How wide is the forbidden gap in Cs4PbI6? It's 3.38 eV. Take the forbidden gap of Tl4CdI6 to be 2.8 eV.